Measurements on BaLu2Se4 (Pnma, 293 K) yield a unit cell of a = 12.61 Å, b = 4.11 Å, c = 14.88 Å, 27.5 Å³ per atom.
By experiment, one obtains for C10H6N2S3 (P21, 293 K) a unit cell of 12.4 Å³ per atom.
Measurements on MnC6O2N10H8 (Aea2, 113 K) yield a unit cell of a = 9.37 Å, b = 12.18 Å, c = 9.19 Å, 9.7 Å³ per atom.
Measurements on Li1.2Mn0.528Ni0.176Co0.096O2 (R-3m, powder, layered rhombohedral (hexagonal setting)) yield a unit cell of c = 14.17 Å.
Measurements on CaFe2As1.825P0.175 (I4/mmm) yield a unit cell of a = 3.9 Å, c = 11.66 Å.
By experiment, one obtains for Mo3S7Cl4 (P21/c) a unit cell of 23.8 Å³ per atom.
Measurements on CsSi2BO6 (I41/acd) yield a unit cell of a = 13.02 Å, c = 12.9 Å, 13.7 Å³ per atom.
Measurements on Nd3Fe5O12 (Ia-3d, 293 K) yield a unit cell of a = 12.63 Å, 12.6 Å³ per atom.
By experiment, one obtains for NbAgSe2O7 (Cmcm, 293 K) a unit cell of a = 10.81 Å, b = 7.79 Å, c = 7.36 Å, 14.1 Å³ per atom.
Measurements on Au0.826Pd0.19Sn0.984 (P63/mmc) yield a unit cell of a = 4.25 Å, c = 5.53 Å.
Measurements on EuCuSeF (P4/nmm) yield a unit cell of a = 4.06 Å, c = 8.81 Å, 18.1 Å³ per atom.
By experiment, one obtains for LaO0.5F0.5BiSe2 (P4/nmm, powder, tetragonal ZrCuSiAs-type layered structure) a unit cell of a = 4.16 Å, c = 14.02 Å.